For KSc(SeO3)2, E_g = 5.4 eV. For Cu2.07Zn1.06Ge0.86Si0.10Se4, E_g = 1.36 eV.